Some typical values of the band-gap energy are 1.8 eV for K7TaAs4 and 4.0 eV for TbTaO4.